Reported measurements

compound & method & elastic constant C12 [GPa] \\
\hline
Ag (Fm-3m) & experiment & 92 \\
CsBr (Pm-3m, 4.2 K) & experiment & 10 \\
Ni (Fm-3m, 300 K) & experiment & 155 \\
UCoAl (P-62m, hexagonal ZrNiAl-type, 200 K) & experiment & 53 \\